AgCl is a wide-gap material. Its bandgap is about 3.2 eV.

What is the bandgap of CeClO? It is around 3.05 eV.